Measured properties

| formula | value [K], lab-measured |
|---|---|
| FeSe (Cmme): Stripe antiferromagnetic ordering temperature at 1.5 GPa, marked by an abrupt increase of the orthorhombic splitting on cooling | 19 |
| CeIn5Rh (P4/mmm): Approximate Néel temperature of the coexisting commensurate (1/2, 1/2, 1/2) and incommensurate (1/2, 1/2, 0.416) antiferromagnetic orders with 70% of Rh replaced by Co (3.8 K, helical, undoped) | 2.9 |
| Lu(FeO2)2 (R-3m): Temperature below which the rhombohedral lattice distorts to monoclinic (in about half of the sample's volume) in zero field, inside the ferrimagnetic state that sets in at 243 K; the authors link it to a change from parallel to antiparallel stacking of the ferrimagnetic layers, and a field along c lowers it | 175 |
| MnAsRh (P-62m): Temperature of the first-order transition, on warming, from the non-collinear antiferromagnetic ground state (AF I: ferromagnetic (001) Mn planes, period 4c) to the canted state with ferromagnetic and antiferromagnetic components | 158 |
| BaTiO3 (Amm2, powder): Temperature of the ferroelectric orthorhombic (Amm2) to ferroelectric tetragonal transition of BaTiO3 with 20% of Ba replaced by Sr; it falls as Sr is added | 253 |
| Mn3GaC (Pm-3m, powder): Temperature of the abrupt transition between antiferromagnetic order (below) and ferromagnetic order (above), approximate | 150 |
| NiPS3 (C2/m, nanostructure, 13 layers): Approximate Néel temperature (zigzag antiferromagnetic order) of a NiPS3 sheet of about 13 layers; close to the bulk value of about 155 K | 150 |
| CaF2 (Fm-3m): Activation energy (as E/kB, uncertainty 7 K) for reorientation of the Cr2+F8 complex on a Ca site in CaF2 between its equivalent orthorhombic Jahn-Teller minima, from the low-temperature ultrasonic relaxation peak (total Cr 4.74e19 per cm3, about 0.2% of Ca sites) | 132 |
| Mn2AlB2 (Cmmm): Néel temperature (antiferromagnetic order) of Mn2AlB2 with none of the Mn replaced by Fe | 315 |
| Ca(FeAs)2 (I4/mmm): Tetragonal-orthorhombic structural transition temperature, on warming, of CaFe2-xNixAs2 with x = 0.008 (0.4% of Fe replaced by Ni); 172 K when undoped | 161 |
| VTe2 (P-3m1, film, 1 layer): Charge-density-wave ordering temperature of monolayer 1T-VTe2: a 4x4 superstructure appears on cooling below this temperature | 186 |
| Tl(NiSe)2 (I4/mmm, (001) face): Temperature at which the metastable (√2×√2)R45° reconstruction of the Tl-terminated (001) cleavage surface (half a Tl layer) turns irreversibly into the (2×1) stripe reconstruction on slow warming; the change begins at 120 K and is complete at 126 K | 123 |
| YCo5 (P6/mmm): Ferromagnetic Curie temperature with 20% of the Co replaced by Fe (YCo4Fe), up from 930 K in undoped YCo5 | 1020 |
| TiPt (Pmma, polycrystal): Martensite start temperature Ms of equiatomic TiPt: on cooling at 10 K/min, the high-temperature CsCl-type (B2) phase begins to transform to the orthorhombic Pmma (B19) phase, which is the stable one below (a transition temperature, not an enthalpy) | 1300 |
| CrSiTe3 (R-3): Ferromagnetic Curie temperature of CrSiTe3 with 0.20 Ge per formula on the Si site (Cr0.98Ge0.20Si0.70Te3), from the zero-field specific-heat peak; up from 32.68 K undoped | 36.68 |
| Fe5SiB2 (I4/mcm, polycrystal): Ferromagnetic Curie temperature of Fe4CoSiB2 (one Fe in five replaced by Co), lowered from just above 780 K in undoped Fe5SiB2 | 675 |
| LiTaGeO5 (C2/c, powder): Structural ordering temperature (ordered P21/c below, disordered C2/c above) of LiTaGeO5 with no Ge replaced by Si (x = 0); it rises to 439 K when all Ge is replaced by Si | 231 |
| W (Im-3m): Eutectoid (monotectoid) temperature of W-Ti alloys: on cooling below it, the Ti-rich bcc solid solution with about 9% W (91% of W replaced by Ti) decomposes into hcp Ti and W-rich bcc | 1013 |
| GdBiPd (F-43m): Néel temperature (type-II antiferromagnetic order, zero field) of GdPd1-xPtxBi at x = 1, with all Pd replaced by Pt (GdPtBi), down from 12.8 K in GdPdBi; the source lists only the two end members | 9.2 |
| YNi4B (P6/mmm): Ferromagnetic Curie temperature of YNiCo3B, that is YNi4B with 75% of its Ni replaced by Co (YNi4B itself is paramagnetic) | 314 |
| MgCo2 (P63/mmc): Curie temperature: MgCo2 orders ferromagnetically on cooling below this temperature | 321 |
| Sr(FeAs)2 (I4/mmm): Approximate antiferromagnetic (spin-density-wave) ordering temperature, coinciding with the tetragonal-to-orthorhombic transition on cooling, at ambient pressure in SrFe2As2 with 67% of the Sr replaced by Ca | 200 |
| MnGePd (P-62m): Curie temperature of equiatomic hexagonal MnPdGe, below which the Mn spins order ferromagnetically (with a net moment) | 541 |
| RbAlF4 (P4/mbm, powder): Temperature of the structural transition of RbAlF4 from P4/mbm (AlF6 octahedra tilted a0a0c+, stable below) to untilted P4/mmm (stable above); non-ferroic | 553 |
| U(CuGe)2 (I4/mmm, polycrystal): Ferromagnetic Curie temperature of unsubstituted UCu2Ge2, the Si-free end of the UCu2(Ge,Si)2 series (102.5 K with all Ge replaced by Si) | 108.55 |
| Mn2AlB2 (Cmmm): Néel temperature (antiferromagnetic order) with 35% of the Mn replaced by Fe | 385 |
| Ga2FeS4 (P-3m1, along c): Curie-Weiss temperature of FeGa2S4 with the field along [001], fitted over 200-350 K; negative means that the net Fe-Fe exchange is antiferromagnetic, so parallel spins are unfavourable | -165 |
| CsI (Pm-3m): Melting temperature of CsI at a pressure of 0.25 Mbar (25 GPa), reached by shock compression (the absolute temperature, not the rise from ambient pressure) | 3500 |
| Sr2CrO4 (I4/mmm): Néel temperature of K2NiF4-type Sr2CrO4, below which it is antiferromagnetically ordered | 112 |
| AlSb (F-43m, film): Ferromagnetic Curie temperature of AlSb with 10% of the Al replaced by Fe | 40 |
| NaFeF3 (Cmcm, powder): Néel temperature of CaIrO3-type (post-perovskite, Cmcm) NaFeF3: the Fe spins order antiferromagnetically on cooling below this temperature | 48 |
| NiS (R3m): Temperature of the structural transition of NiS from R3m millerite (stable below) to the NiAs-type P63/mmc phase (stable above), at ambient pressure | 652 |